La₂Sn₂O₇ possesses a band gap of 4.5 eV. For Sr3.00N0.92O0.060Sb1.00, $E_g$ = 1.15 eV.